What is the band gap of CaMg2N2? It is 3.2 eV.

Consider CaAs3, which has a band gap of approximately 0.17 eV.